What is the bandgap of cadmium silicon arsenide? It is 1.55 eV. The bandgap of LuPd2Si2 is 0 eV, as it is metallic.